Ta3Rh
Gap: 0 eV

Bi2InTaO7
Gap: 2.81 eV

Mn4Ta2O9
Gap: 3.5 eV

TaBe12
Gap: 0 eV

CsTaN2
Gap: 2.2 eV

La3TaO7
Gap: 4.6 eV

SnTa3
Gap: 0 eV

TaNi2Al
Gap: 0 eV

LiNb0.25Ta0.75O3
Gap: 4.18 eV

rubidium lanthanum tantalate
Gap: 3.88 eV